Experimental results

Measurements on SrPt2Pb4 (Pnma) yield a unit cell of a = 19.411 Å, b = 4.583 Å, c = 7.655 Å.
By experiment, one obtains for HgSe (F-43m) a unit cell of a = 6.08 Å.
By experiment, one obtains for Nb0.870B2 (P6/mmm, 295 K) a unit cell of a = 3.105 Å, c = 3.316 Å.
Measurements on Co3Ni (P63/mmc) yield a unit cell of a = 2.504 Å, c = 4.065 Å.
Measurements on C18H10Cl8CuF4N2S2 (P-1, 293 K) yield a unit cell of 14.81 Å³ per atom.
Measurements on Ba2CoO4 (P21/c, 293 K) yield a unit cell of 16.64 Å³ per atom.
Measurements on AlN (P63mc, film) yield a unit cell of a = 3.12 Å, c = 4.975 Å.
Measurements on Sn0.95Mn0.05O2 (P42/mnm, doped, rutile (cassiterite)) yield a unit cell of a = 4.73 Å, c = 3.191 Å.
Measurements on V2Cu3O8 (P-1) yield a unit cell of b = 5.342 Å.
Measurements on NdFe3(BO3)4 (R32, powder, huntite type, trigonal, hexagonal setting, 300 K) yield a unit cell of a = 9.588 Å, c = 7.61 Å.
Measurements on Ta2CS2 (R-3m, 3-layer polytype, powder) yield a unit cell of a = 3.276 Å, c = 25.62 Å.
Measurements on Ca2.95Eu0.025K0.025WO6 (P21/c) yield a unit cell of a = 5.546 Å, b = 5.811 Å, c = 9.72 Å.